Some typical values of the band gap are 4.3 eV for BaPS3, 2.06 eV for NaGe3P3, 2.0 eV for BP, 0 eV for Rh2P, 0 eV for MnP and 2.03 eV for MgSiP2.